K2ZnSe2
Band gap: 3.4 eV

K2Sn2S8
Band gap: 2.16 eV

KSbP2S6
Band gap: 2.9 eV

dipotassium hexaiodoplatinate (K2PtI6)
Band gap: 1.36 eV